CuIn3Se5's band gap is approximately 1.21 eV. The band gap of Cu2S (chalcocite) is about 1.2 eV. Another example is CuBS2, with a band gap of 3.61 eV. E_g(Eu2CuO4) = 1.7 eV. The band gap in Cu3O4V amounts to 1.17 eV. For Sr2ZnCu2(SO)2, E_g = 2.7 eV. CuTaN2 has a band gap of 1.5 eV. The band gap of Al2Cu is 0 eV, as it is metallic. With a band gap of approximately 2.24 eV, SrScCuS3 is a semiconductor. CuGe2Hf is a metal (E_g = 0 eV).